Band gap
- CsMg0.25W1.75O6: 3.5 eV
- iron(III) vanadate: 2.1 eV
- Zn0.51Ga0.49N0.49O0.51: 2.65 eV
- dimagnesium silicate: 8.7 eV